RhSe3 has a band gap of 0.7 eV. The valence and conduction bands of Y4Ti(SeO)4 are separated by 0.32 eV. GePb4Se5 exhibits a band gap of approximately 0.35 eV. For YbMo6Se8, the band gap is zero.